Another example is NiO, with a gap of 3.85 eV. DyMn2O5 exhibits a gap of approximately 1.78 eV. BiAgOS is characterized by a gap of approximately 1.5 eV. The conduction band of MnV2O6 lies around 1.31 eV above its valence band. Consider Ca3Mn2O7, which has a gap of about 1.29 eV. The conduction band of LaVO4 lies around 3.5 eV above its valence band.